Table 7. Gap of some solids
Material	$E_g$ (eV)
KSbS2	1.67
KHgC4	0
K3Sm(AsS4)2	2.2
KPAuSe3	1.93
potassium bismuthate (KBiO3)	2.04
K2Ag2SnSe4	1.8